CeIrAl4Si2
Band gap: 0 eV

cerium niobate
Band gap: 3.25 eV

CeB2Rh2C
Band gap: 0 eV

CeSn3
Band gap: 0 eV

K4Ce2Ta10O30
Band gap: 2.3 eV

CeFe4P12
Band gap: 0.13 eV